Reported measurements

MnAlGe (P4/nmm): Relative change in the lattice constant a of tetragonal MnAlGe when 20% of the Mn is replaced by Cr, (Mn0.8Cr0.2)AlGe against MnAlGe (positive means expansion) by measurement -> value 0.2 %
Fe4O5 (Cmcm): Drop in unit-cell volume (positive means shrinkage) of Fe4O5 at the first-order isostructural Cmcm transition reached by quasi-hydrostatic compression to about 50 GPa at room temperature, with a sudden shortening of the b axis by measurement -> value 2.4 %
Zr (P6/mmm, 300 K): Volume reduction of Zr on going from hcp (alpha) to P6/mmm (omega) near 5.5 GPa at room temperature; positive means that omega is denser than hcp by measurement -> value 1.4 %
SiB3 (Imma, 100 K): Increase in cell volume relative to undoped β-SiB3 when Ge replaces 19.4% of the Si atoms (not B); positive is larger by measurement -> value 0.62 %
Al2SiO5 (Pnnm): Decrease in the volume of andalusite's AlO5 trigonal bipyramid between 1 bar and 9.8 GPa of hydrostatic pressure (positive: smaller) by measurement -> value 5 %
Si (Fd-3m): Share of the one unpaired electron of dilute, neutral off-centre substitutional N in silicon that sits on the single Si neighbour along the <111> distortion axis, the one not bonded to N by measurement -> value 73 %
Ru (P63/mmc, surface, (001) face, hcp): delta d1, first interlayer relaxation from earlier SXRD study by measurement -> value -2.4 %
Sb (R-3m, 295 K): Approximate fall in energy of the longitudinal acoustic phonon along rhombohedral [-110], as hydrostatic pressure rises from 0.2 to 6.2 GPa; positive means softening by measurement -> value 7 %
Al2O3 (R-3c): Approximate amount by which the Lu-O distance of six-coordinated Lu3+ exceeds the Al-O distance of undoped Al2O3, in alumina with 0.1 mol% LuO1.5 where Lu is segregated to grain boundaries rather than on bulk Al sites; positive means longer by measurement -> value 19 %
Al2O3 (R-3c): change in the third interlayer spacing (Al to Al) of the Al-terminated (0001) surface, relative to the bulk spacing (negative is a contraction) by measurement -> value -29 %
SrTi0.99Nb0.01O3 (Pm-3m, surface, (100) face, cubic perovskite): SrO termination, change of interlayer distance d12, percent of bulk lattice constant by measurement -> value -1.6 %
Ni (Fm-3m): Ni-Ni atomic pair distance in fcc Ni with 50 at.% Pd (Ni50Pd50), relative to the ideal distance of the undistorted average fcc lattice of that alloy; negative means shorter by measurement -> value -3 %
MgO (Fm-3m, film): Lattice mismatch of a (111) rock-salt film to its 4H-SiC(0001) substrate, from out-of-plane X-ray spacings (positive means the film's spacing is larger), with 49% of the Mg in MgO replaced by Ca; a pure MgO film gives -3.9%, so Ca expands the lattice by measurement -> value 3.2 %
Rb (Im-3m, 295 K): Abrupt rise in the electrical resistance of Rb at the room-temperature, pressure-driven transition from Rb-I (bcc) to Rb-II (fcc), relative to bcc just below the transition (positive means fcc is more resistive); upper end of the reported range of about 12 to 15% by measurement -> value 15 %
La2O3 (Ia-3, film): Lattice mismatch to GaAs, (a_oxide - 2a_GaAs)/2a_GaAs, of cubic La2O3 with 45% of La replaced by Y (La1.1Y0.9O3), against +0.04% without Y; negative means a smaller lattice constant, so Y contracts the lattice by measurement -> value -3.32 %
InAs (F-43m, powder): Volume decrease of InAs at the pressure-induced transition from zinc blende (F-43m) to rocksalt (Fm-3m) (positive means rocksalt is smaller) by measurement -> value 18 %